zinc monoarsenide
Band gap: 0.9 eV

ZnPS₃
Band gap: 3.4 eV